[measured] NaNbO3 (R3c, powder): Solubility limit of Li on the Na site of rhombohedral (R3c) NaNbO3: the largest x in LixNa1-xNbO3 before a LiNbO3-like phase separates, for ceramics annealed at 1050 C and measured at room temperature: value = 0.22 Li fraction of Na sites